Pt2SnU2 is a metal, with no band gap.

UCoGa5 is a metal, with no band gap.

The band gap of UB2C is 0 eV, as it is metallic.

For U3Si2, the band gap is zero.

The band gap of U2RhIn8 is 0 eV, as it is metallic.

USi3 is a metal, with no band gap.

UAsSe is a metal, with no band gap.

What is the band gap of UNi2? It has none, as it is a metal.

U2Co3Si5 has a band gap of 0 eV. It is a metal.

For As4U3, the band gap is zero.